composition	unit cell (experimental)
HoCoGe (Pnma, polycrystal, 295 K)	a = 6.863 Å, b = 4.208 Å, c = 7.259 Å
MoO2 (P21/c)	10.96 Å³ per atom
CuAu3 (Pm-3m)	a = 4.088 Å, 17.07 Å³ per atom
Na3Bi (P63/mmc, powder)	a = 5.459 Å, c = 9.674 Å
Ba2Cu7As6O24 (P-1)	12.82 Å³ per atom
Nb3Ga2 (P4/mbm)	a = 6.922 Å, c = 3.5 Å, 16.77 Å³ per atom
C8H4F4I2S (P-1, 293 K)	15.08 Å³ per atom
Ce5Sn4 (Pnma)	a = 8.333 Å, b = 16.001 Å, c = 8.473 Å, 31.38 Å³ per atom